| Compound | Eg (eV) |
|---|---|
| Ge₅Ir₃La₂ | 0 |
| IrSi₃ | 0 |
| Ba₃Ir₄Ge₁₆ | 0 |
| EuIr₄In₂Ge₄ | 0.26 |
| IrV₂ | 0 |
| Ir₂La | 0 |